Forbidden gap
- strontium yttrium tantalate (Sr2YTaO6): 4.7 eV
- Sr3SiO: 0.84 eV